EuIr4In2Ge4 possesses a band gap of 0.26 eV.

K2EuSiSe5 (Eg = 2.0 eV) is a semiconductor.

How wide is the band gap in Lu2EuSe4? It's 1.7 eV.

The accepted value for the band gap of Eu4O4Se3 is 1.26 eV.